Q: What hole mass has been measured for InP (F-43m, heavy holes)?
A: 0.6 m_e.

Task: give the experimental result for InTe (I4/mcm, in the basal plane).
Answer: hole mass 0.2 m_e

Q: What hole mass has been measured for CuInSe2 (I-42d, chalcopyrite)?
A: 0.73 m_e.

Task: give the experimental result for ZnSe (F-43m, heavy holes).
Answer: hole mass 0.57 m_e

Task: give the experimental result for Cu2O (Pn-3m, cuprite, heavy holes).
Answer: hole mass 0.69 m_e

Q: What hole mass has been measured for Cu2CoSnS4 (I-42m, polycrystal, 1.7e+18 carriers per cm³, 298 K)?
A: 0.47 m_e.

Task: give the experimental result for Ba1.8Eu0.2ZnSb2 (Ibam, 300 K).
Answer: hole mass 0.68 m_e

Q: What hole mass has been measured for ZnSe (F-43m, heavy holes)?
A: 0.75 m_e.

Task: give the experimental result for Cu2O (Pn-3m, cuprite).
Answer: hole mass 0.58 m_e

Q: What hole mass has been measured for Bi2Se3 (R-3m, in the basal plane)?
A: 0.24 m_e.

Q: What hole mass has been measured for Mg2Si (Fm-3m)?
A: 0.87 m_e.

Task: give the experimental result for Pb0.86Sn0.14Se (Fm-3m, transverse, 4.2 K).
Answer: hole mass 0.011 m_e